| Crystal | $E_g$ (eV) |
|---|---|
| HfS1.2Se0.8 | 1.66 |
| LaS0.513Se0.487F | 2.35 |
| sodium tetrathiostannate | 3.25 |
| cadmium thiochromite (CdCr₂S₄) | 1.6 |
| Cs₄GeP₄S₁₂ | 3.1 |
| thallium antimony sulfide | 1.56 |
| Ba₂SnS₃F₂ | 3.21 |
| LaSO | 2.56 |
| lanthanum monosulfide | 0 |
| Cs₂TiAg₂S₄ | 2.44 |